Experimental results

In the laboratory, BaF2 (Fm-3m, 300 K) shows an elastic constant C44 of 24.98 GPa.
According to lab measurements, Hf (P63/mmc, 300 K) has an elastic constant C44 of 55.7 GPa.
According to lab measurements, NaF (Fm-3m, 300 K) has an elastic constant C44 of 28.4 GPa.
According to lab measurements, SiO2 (P3221, 303 K) has an elastic constant C44 of 58.14 GPa.
In the laboratory, GaSe (P-6m2) shows an elastic constant C44 of 10.4 GPa.
In the laboratory, La2CuO4 (Cmce, orthorhombic) shows an elastic constant C44 of 65.3 GPa.
According to lab measurements, N2 (P63/mmc, 47.5 K) has an elastic constant C44 of 0.378 GPa.
According to lab measurements, BaO (Fm-3m) has an elastic constant C44 of 34 GPa.
According to lab measurements, Si(NiO2)2 (Pnma, 293 K) has an elastic constant C44 of 87 GPa.
According to lab measurements, NaCl (Fm-3m, at 4.2 K, on a single crystal) has an elastic constant C44 of 13.3 GPa.
According to lab measurements, UO2 (Fm-3m) has an elastic constant C44 of 59.7 GPa.
In the laboratory, NaBrO3 (P213, 298 K) shows an elastic constant C44 of 15.1 GPa.
In the laboratory, Cu (Fm-3m, fcc, 300 K) shows an elastic constant C44 of 75.46 GPa.
According to lab measurements, Al (Fm-3m, face-centred cubic) has an elastic constant C44 of 29 GPa.
In the laboratory, C (Fd-3m, doped, diamond) shows an elastic constant C44 of 567.4 GPa.
In the laboratory, Fe0.99Mg0.01CO3 (R-3c) shows an elastic constant C44 of 41 GPa.